| Compound | Eg (eV) |
|---|---|
| Sr2NiWO6 | 3.17 |
| La3Ni4Si4 | 0 |